The energy gap in Nd2SO2 amounts to around 4.28 eV.

Ba2MnO2Ag1.86Se2's energy gap is 1.18 eV.

K2HC3N3O3's energy gap is 4.94 eV.

For strontium metaniobate, Eg = 4.18 eV.

For scandium oxide (Sc2O3), the energy gap is around 6.0 eV.

The conduction band of U3F12(H2O) lies 3.8 eV above its valence band.